| Compound | Band gap (eV) |
|---|---|
| germanium disulphide | 3.4 |
| Pb2GeS4 | 2.29 |
| MnZn(GeN2)2 | 2.6 |
| KEuGeS4 | 1.71 |
| copper germanium sulphide (Cu2GeS3) | 1.59 |
| TaGe0.5Si1.5 | 0 |